Band gap
- caesium hexachloroplatinate (Cs₂PtCl₆): 2.16 eV
- CsNi₂Se₂: 0 eV
- caesium magnesium chloride (CsMgCl₃): 8.5 eV
- Cs₂SnI₂Cl₂: 2.62 eV
- CsCdAuS₂: 3.06 eV
- CsBa₂Nb₃O₁₀: 3.25 eV